Measured properties

TiO2 (P42/mnm, powder): Slope da/dx of the a lattice constant of rutile Ti1-xGexO2 with Ge fraction x, for x from 0 to 0.23; negative means that a shrinks from 0.4595 nm as Ge replaces Ti | measured | value -0.0162 nm per unit x